In0.82Ga0.18As is a semiconductor with a band gap of 0.54 eV. AsPd5 is metallic, so its band gap is 0 eV.